{"formula": "CsNiCl3 (P63/mmc, at 589 nm, along c)", "source": "experimental", "refractive index": 1.8}
{"formula": "Rb2CuCl4(H2O)2 (P42/mnm, at 589 nm, along c)", "source": "experimental", "refractive index": 1.6}
{"formula": "Be0.99Zn2.01Se3 (F-43m)", "source": "experimental", "refractive index": 2.4}
{"formula": "LiInS2 (Pna21, at 532 nm, greatest principal value, 293 K)", "source": "experimental", "refractive index": 2.3}
{"formula": "Al2SiO4.09F1.91H0.09 (Pnma, at 589 nm, middle principal value)", "source": "experimental", "refractive index": 1.6}
{"formula": "Y2O3 (Ia-3, film, at 900 nm, cubic (C-type, bixbyite))", "source": "experimental", "refractive index": 1.9}
{"formula": "Ca0.98Sr0.03Mg0.98Fe0.01P0.98O4.04H0.1F0.93 (C2/c, at 589 nm, greatest principal value)", "source": "experimental", "refractive index": 1.6}
{"formula": "LiTaO3 (R3c, at 600 nm, along c)", "source": "experimental", "refractive index": 2.2}
{"formula": "ZnN2H6Br2 (Imma, powder, at 589 nm, least principal value)", "source": "experimental", "refractive index": 1.6}
{"formula": "CaHPO4 (P-1, at 589 nm, least principal value)", "source": "experimental", "refractive index": 1.6}
{"formula": "NH4ClO4 (Pnma, powder, at 589 nm, least principal value)", "source": "experimental", "refractive index": 1.5}
{"formula": "ZnS (F-43m, polycrystal, at 600 nm, 295 K)", "source": "experimental", "refractive index": 2.4}
{"formula": "BaF2 (Fm-3m, at 600 nm, 295 K)", "source": "experimental", "refractive index": 1.5}
{"formula": "KCuCl3 (P21/c, at 589 nm, least principal value)", "source": "experimental", "refractive index": 1.7}
{"formula": "Hg2Br2 (I4/mmm, at 10600 nm, in the basal plane)", "source": "experimental", "refractive index": 2}
{"formula": "KTa0.81Nb0.19O3 (Pm-3m, at 1539 nm)", "source": "experimental", "refractive index": 2.2}
{"formula": "Zn0.997Mn0.003O (P63mc, at 589 nm, in the basal plane)", "source": "experimental", "refractive index": 2}
{"formula": "LiNO3 (R-3c, powder, at 589 nm, in the basal plane)", "source": "experimental", "refractive index": 1.7}
{"formula": "TiO2 (Pbca, at 589 nm, greatest principal value)", "source": "experimental", "refractive index": 2.7}
{"formula": "Rb2CuCl4(H2O)2 (P42/mnm, at 589 nm, in the basal plane)", "source": "experimental", "refractive index": 1.6}
{"formula": "Al0.419Ga0.581N (P63mc, at 632.8 nm, wurtzite (hexagonal), along c)", "source": "experimental", "refractive index": 2.3}
{"formula": "Mg0.9952Cr0.0048MoO4 (C2/m, at 963 nm, greatest principal value)", "source": "experimental", "refractive index": 1.8}
{"formula": "AlN (P63mc, at 589 nm, along c)", "source": "experimental", "refractive index": 2.2}
{"formula": "K2NaAlF6 (Fm-3m, at 589 nm)", "source": "experimental", "refractive index": 1.4}
{"formula": "Mg0.9952Cr0.0048MoO4 (C2/m, at 919 nm, least principal value)", "source": "experimental", "refractive index": 1.7}
{"formula": "InBO3 (R-3c, at 589.3 nm, along c)", "source": "experimental", "refractive index": 1.8}
{"formula": "CsBr (Pm-3m, powder, at 589 nm)", "source": "experimental", "refractive index": 1.7}
{"formula": "CaSiO3 (C2/c, at 656 nm, greatest principal value)", "source": "experimental", "refractive index": 1.6}
{"formula": "Ca2SiO4 (Pnma, powder, at 589 nm, middle principal value)", "source": "experimental", "refractive index": 1.6}
{"formula": "H2S (Pbcm, film, at 670 nm, 80 K)", "source": "experimental", "refractive index": 1.6}
{"formula": "InAs (F-43m, at 5000 nm)", "source": "experimental", "refractive index": 3.5}
{"formula": "CaMgSiO4 (Pnma, at 589 nm, greatest principal value)", "source": "experimental", "refractive index": 1.7}